Experimental results

- Mg0.2Mn0.2Fe0.2Co0.2Ni0.2O (Fm-3m, rocksalt): unit cell (experimental) a = 4.282 Å